The bandgap of K2BaP2S6 is 4.1 eV. The valence and conduction bands of Sr3Sc2Cu2S2O5 are separated by approximately 3.14 eV. It takes around 1.41 eV to lift an electron across the bandgap of SnS0.4Se1.6. SnS1.74Se0.26 has a wider bandgap (1.92 eV) than GeS (1.65 eV). Li2In2SiS6's bandgap is 3.61 eV. Cd2GaAgS4 is known to have a bandgap of 2.28 eV. The bandgap of GeS0.46Se0.54 (1.36 eV) is narrower than that of Cu3NbS3.2Se0.8 (2.43 eV). How wide is the bandgap in GeS2? It's 3.4 eV.